Consider In3As1.989P1.011, which has a bandgap of about 0.7 eV. The bandgap of KAgPSe3 (2.39 eV) is narrower than that of ScV0.6P0.4O4 (3.2 eV). With a bandgap of 2.34 eV, TlSbP2S6 is a semiconductor.